Q: What standard entropy has been measured for BaZrS3 (Pnma, powder, 298.15 K)?
A: 173 J/(mol K).